It takes 2.28 eV to lift an electron across the bandgap of Cu0.665Ga0.635Ge0.36S2.

Sr2GeGa2S6O is characterized by a bandgap of about 3.15 eV.